The bandgap is 4.1 eV for BaAl2S4, 0 eV for BaC6, 0 eV for BaOs4Sb12 and 4.9 eV for BaZr0.999Bi0.001O3.